CoAsS (P21) by measurement -> unit cell 14.84 Å³ per atom
SbRh (Pnma) by measurement -> unit cell a = 5.952 Å, b = 3.876 Å, c = 6.333 Å, 18.26 Å³ per atom
YbAg (Pnma) by measurement -> unit cell a = 7.59 Å, b = 4.67 Å, c = 6.031 Å, 26.72 Å³ per atom
Sr2SnS3F2 (Pnma) by measurement -> unit cell a = 5.936 Å, b = 18.842 Å, c = 5.949 Å, 20.79 Å³ per atom
K2Ti4O9 (C2/m) by measurement -> unit cell a = 18.25 Å, b = 3.79 Å, c = 12.01 Å
UMoC2 (Pnma, orthorhombic UMoC2 type, Pnma setting) by measurement -> unit cell a = 5.623 Å, b = 3.248 Å, c = 10.993 Å
Cu0.03Zn0.97Cr2Se4 (Fd-3m, 295 K) by measurement -> unit cell a = 10.494 Å
UAu2Si2 (I4/mmm, tetragonal ThCr2Si2 type, 30 K) by measurement -> unit cell a = 4.2 Å, c = 10.26 Å
Mn0.5Co0.5NiGe (P63/mmc) by measurement -> unit cell a = 4.044 Å, c = 5.191 Å
BaTi0.99Ru0.01O3 (Amm2, 295 K) by measurement -> unit cell a = 3.995 Å, b = 5.675 Å, c = 5.679 Å
BiCl3 (Pna21) by measurement -> unit cell a = 7.67 Å, b = 6.28 Å, c = 9.16 Å, 27.58 Å³ per atom
CuMnAs (Pnma, orthorhombic TiNiSi-type, Pnma setting, 300 K) by measurement -> unit cell a = 6.587 Å, c = 7.315 Å
RbO3 (P21/c, powder, 248 K) by measurement -> unit cell a = 6.429 Å, b = 6.008 Å, c = 8.741 Å
As (R-3m, 78 K) by measurement -> unit cell a = 3.76 Å, c = 10.457 Å, 21.33 Å³ per atom
Ni3Bi2S2 (C2/m, powder) by measurement -> unit cell a = 11.066 Å, b = 8.085 Å, c = 7.965 Å
Cu2Te2Br2O5 (P-4) by measurement -> unit cell a = 7.835 Å, c = 6.378 Å, 17.80 Å³ per atom
C13H12N2O2 (C2/m, 298 K) by measurement -> unit cell a = 13.64 Å, b = 10.831 Å, c = 17.021 Å
Na2TiSi4O11 (I4/m) by measurement -> unit cell a = 10.727 Å, c = 7.948 Å, 12.70 Å³ per atom
PtSe2 (P-3m1) by measurement -> unit cell a = 3.728 Å, c = 5.031 Å, 20.18 Å³ per atom
WSe2 (P63/mmc) by measurement -> unit cell a = 3.282 Å, c = 12.96 Å, 20.15 Å³ per atom
Li0.03MnO2 (Fd-3m) by measurement -> unit cell a = 8.029 Å
SrPt4Ge12 (Im-3, powder, 295 K) by measurement -> unit cell a = 8.651 Å
BaHo2NiO5 (Immm) by measurement -> unit cell a = 3.755 Å, b = 5.732 Å, c = 11.271 Å, 13.48 Å³ per atom
SrNiF4 (Cmc21) by measurement -> unit cell a = 3.935 Å, b = 14.435 Å, c = 5.653 Å
Co2FeSi (Fm-3m, full-Heusler L2_1) by measurement -> unit cell a = 5.66 Å
ZnCr2O4 (I41/amd, powder, 5.4 K) by measurement -> unit cell a = 5.888 Å, c = 8.309 Å
C3H3Br (P-1, 173 K) by measurement -> unit cell 12.01 Å³ per atom
NaBF4 (Cmcm) by measurement -> unit cell a = 6.837 Å, b = 6.262 Å, c = 6.792 Å, 12.11 Å³ per atom
TmMgGa (P-62m) by measurement -> unit cell a = 7.185 Å, c = 4.379 Å, 21.75 Å³ per atom
ZnSnAs2 (I-42d) by measurement -> unit cell a = 5.851 Å, c = 11.703 Å
K2Pd3Se4 (Fddd, powder) by measurement -> unit cell a = 10.954 Å
C6H13NO2 (P1, 150 K) by measurement -> unit cell 8.20 Å³ per atom